Some typical values of the band-gap energy are 2.49 eV for BaHgGeSe4, 2.88 eV for BaGa2SiSe6, 1.36 eV for Ba2YInTe5, 8.3 eV for BaBrF, 3.3 eV for Ba2ZrTiO6, 0.3 eV for BaTiS3, 3.1 eV for Ba1.724H2.447Cl, 3.75 eV for BaGa2SiS6, 0 eV for BaPb3 and 3.8 eV for BaS.